The band gap is 1.18 eV for FeSi4P4, 1.0 eV for YP, 1.54 eV for Ga0.2In0.8P and 1.5 eV for LaZnPO.